Cs2SnS14 is characterized by a band gap of 2.44 eV.

The accepted value for the band gap of CsNdNb2O7 is approximately 3.64 eV.

The band gap of Cs2Au2I6 (1.31 eV) is narrower than that of Cs2AgF4 (2.2 eV).

Cesium hexachloroplatinate(IV) (Cs2PtCl6) exhibits a band gap of approximately 2.16 eV.

Cs2KBiCl6 possesses a band gap of 3.35 eV.